Hg has a bandgap of 0 eV. It is a metal. HfZr₂ has no bandgap: it is a metal. Hf₃Ge₂ is metallic, so its bandgap is 0 eV. What is the bandgap of HfV₂? It has none, as it is a metal. The bandgap of HfO₂ is 5.8 eV. HfOs₂ has no bandgap: it is a metal. Hf0.75Nb0.25 is metallic, so its bandgap is 0 eV. HfSiS has no bandgap: it is a metal. The bandgap of HfS1.36Se0.64 (1.66 eV) is narrower than that of NdHfO₂N (3.4 eV).